| Crystal | Forbidden gap (eV) |
|---|---|
| Cu3NbS3.2Se0.8 | 2.43 |
| CuRh₂Se₄ | 0 |
| BaCu₁₃ | 0 |
| UCu₅ | 0 |
| CuTe₂I | 1.2 |
| Sr0.95Ti0.95Cu0.05O3 | 3.27 |
| cuprous ferrite | 1.5 |
| copper tantalum sulfide (Cu₃TaS₄) | 2.75 |
| Cu(OH)Cl | 2.4 |
| Ba(CuSe)₂ | 1.63 |